Some typical values of the band-gap energy are 1.1 eV for CuSbSe₂, 1.39 eV for Pb₁₀Ag₃Sb₁₁S₂₈, 0.95 eV for Cu₃SbSe₃, 0.5 eV for Ca₅Al₂Sb₆, 2.04 eV for Cs₃Sb₂I₉ and 0 eV for Sb₂Zr₃.